YbAgGe has no energy gap: it is a metal. CdAg2(PS3)2 is characterized by an energy gap of 2.49 eV.